Values from experiment

In the laboratory, Ni0.5Cu0.5Al2O4 (Fd-3m) shows a unit cell of a = 8.077 Å.
According to lab measurements, InH10N3O14 (P21/c, 100 K) has a unit cell of 9.53 Å³ per atom.
In the laboratory, Cu2CdGeS4 (Pmn21, powder) shows a unit cell of a = 7.705 Å.
According to lab measurements, Mo3Sb7 (Im-3m, powder, cubic Ir3Ge7-type) has a unit cell of a = 9.551 Å.
In the laboratory, Pd0.917Y0.083 (Fm-3m) shows a unit cell of a = 3.95 Å.
In the laboratory, Si3NiP4 (I-42m) shows a unit cell of a = 5.16 Å, c = 10.35 Å, 17.22 Å³ per atom.
In the laboratory, Li2CO3 (C2/c) shows a unit cell of 9.74 Å³ per atom.
In the laboratory, PrH8C6SNO9 (P21/c, 294 K) shows a unit cell of 11.16 Å³ per atom.
According to lab measurements, Na4Al3Ge3BrO12 (P-43n) has a unit cell of a = 9.095 Å, 16.35 Å³ per atom.
According to lab measurements, Sr2VN3 (C2/c, powder) has a unit cell of a = 5.71 Å, b = 10.952 Å, c = 12.288 Å.
According to lab measurements, LaCrSb3 (Pbcm, powder, orthorhombic layered LaCrSb3 type, 5 K) has a unit cell of a = 13.264 Å, b = 6.182 Å, c = 6.094 Å.
According to lab measurements, Cu2ZnSnS0.4Se3.6 (I-4) has a unit cell of a = 5.676 Å, c = 11.311 Å.
In the laboratory, Cu2FeSnS4 (I-42m, powder, tetragonal stannite) shows a unit cell of c = 10.751 Å.
According to lab measurements, LiY2Si2 (P4/mbm) has a unit cell of a = 7.105 Å, c = 4.144 Å.
According to lab measurements, Cs2Hg3I8 (Cm, 294 K) has a unit cell of 45.23 Å³ per atom.
According to lab measurements, Co6Te5O16 (Pnma) has a unit cell of a = 11.032 Å, b = 10.295 Å, c = 12.876 Å, 13.54 Å³ per atom.
In the laboratory, SrBi2O4 (C2/m, powder) shows a unit cell of a = 19.301 Å, b = 4.356 Å, c = 6.105 Å.
In the laboratory, CsLaCdTe3 (Cmcm, 293 K) shows a unit cell of a = 4.639 Å, b = 16.702 Å, c = 12.168 Å, 39.28 Å³ per atom.
According to lab measurements, C4H4N4O (P21/c, 293 K) has a unit cell of a = 6.562 Å, b = 8.976 Å, c = 11.008 Å.
According to lab measurements, GaF3 (R-3c, 293 K) has a unit cell of a = 5.012 Å, c = 12.99 Å, 11.77 Å³ per atom.
In the laboratory, CsPbF3 (R3c, powder) shows a unit cell of a = 6.85 Å, c = 16.12 Å.
According to lab measurements, Na2Cu2Si4O11 (P-1, 298 K) has a unit cell of 13.62 Å³ per atom.
In the laboratory, MgVCrO4 (Fd-3m) shows a unit cell of a = 8.373 Å.
According to lab measurements, ZnP2 (P21/c) has a unit cell of a = 8.863 Å, b = 7.288 Å, c = 7.56 Å.